Measured properties

Task: give the experimental result for Y0.56La0.44 (P63/mmc).
Answer: unit cell a = 3.706 Å, c = 5.905 Å